Reported measurements

formula	unit cell (experimental)
AgEuMo2O8 (I-4)	a = 5.263 Å, c = 11.539 Å
C16H22Fe3N2O20P4 (P-1, 295 K)	10.16 Å³ per atom
Pr2Fe14B (P42/mnm)	a = 8.796 Å, c = 12.228 Å, 13.91 Å³ per atom
LiH7C4O6 (P21/c, 100 K)	9.05 Å³ per atom
C14H14NiO16 (P-1, 150 K)	9.54 Å³ per atom
Ca0.8Sr0.2TiO3 (Pnma, 295 K)	a = 5.455 Å
NbCuO3 (C2/m)	13.54 Å³ per atom
Ca2.3Ni11.7As7 (P-6)	c = 3.816 Å
CaTeO3 (P21/c)	16.89 Å³ per atom
H2C2O (P21, 190 K)	10.63 Å³ per atom
Zn36Ga5Ni8 (P-43m)	a = 8.848 Å, 14.14 Å³ per atom
BPS4 (I222)	a = 5.25 Å, b = 5.6 Å, c = 9.04 Å, 22.15 Å³ per atom